What is the band gap of CdTl2Se4? It is approximately 0.84 eV.

What is the band gap of Rb2CdP2Se6? It is around 2.58 eV.

Li4CdGe2S7 is a wide-gap material whose band gap is approximately 3.6 eV.

For CdTm2S4, Eg = 2.4 eV.

Cd4HgTe5 has a 1.05 eV band gap.

What is the band gap of SrCd2P2? It is around 1.29 eV.